With a band gap of 1.31 eV, Cu2.09Zn1.06Ge0.95Se4 is a semiconductor. The band gap of LaCu5 is 0 eV, as it is metallic. Cu2PHO5 is a wide-gap material whose band gap is 3.2 eV. Cu6Sn5 is a metallic conductor, and has no band gap.